composition	unit cell (experimental)
Nb2AlC (P63/mmc)	a = 3.107 Å, c = 13.888 Å
SrTiO3 (Pm-3m, powder)	a = 3.911 Å
C12H4BrI3O2S4 (P-1, 300 K)	a = 7.053 Å, b = 7.662 Å, c = 9.717 Å
Sr2B5H3O11 (C2, 296 K)	9.86 Å³ per atom